The band gap of Rh₂Te is 0 eV, as it is metallic. In8S2.82Te12.18 possesses a band gap of about 1.12 eV.